Experimental results

[measured] Mn1.071Ag0.02Zn0.009Te (P63/mmc): mean speed of sound = 2.207 km/s